Hg2Na
Bandgap: 0 eV

Na2ZnSn2S6
Bandgap: 2.71 eV

Na2HC3N3O3
Bandgap: 5.06 eV

Na2In2GeSe6
Bandgap: 2.47 eV